Cs3Bi2Br4.48Cl4.52 (Eg = 2.78 eV) is a semiconductor. What is the bandgap of Bi12GeO20? It is approximately 3.25 eV. The bandgap in Rb3Bi2Br9 amounts to 2.62 eV. Bi2ClIO2 is known to have a bandgap of 1.86 eV.